Cu3Cd2In3S8 has a 1.43 eV energy gap. It takes 2.5 eV to lift an electron across the energy gap of CdDy2S4.